CsInSnS4 exhibits a band gap of 2.92 eV. The band gap in In0.14Ga0.86Sb amounts to around 0.55 eV. What is the band gap of In2Mo6Te6? It has none, as it is a metal. The band gap of Ce3PtIn11 is 0 eV, as it is metallic. With a band gap of 2.47 eV, CsInSn2S6 is a semiconductor. For In2Te3, E_g = 1.0 eV.